The accepted value for the band gap of C18H42Bi2I9N3 is 2.02 eV. Consider CuH3C4IN, which has a band gap of about 2.28 eV. C4H8N2O3 (Eg = 4.95 eV) is a wide-gap material. Li2CO3 is an insulator with a band gap of 7.5 eV. Nb6C5 is metallic, so its band gap is 0 eV. The band gap of BaC6 is 0 eV, as it is metallic.